It takes 0.7 eV to lift an electron across the bandgap of palladium disulfide (PdS₂).

Neodymium sesquisulfide is known to have a bandgap of 2.65 eV.

Li₂NiSn₃S₈ is a semiconductor whose bandgap is approximately 1.35 eV.

Y6Si2.5S14 is a semiconductor. Its bandgap is 2.4 eV.

Another example is bismuth trisulfide, with a bandgap of about 1.3 eV.

E_g(sodium tetrathiostannate (Na₄SnS₄)) = 3.25 eV.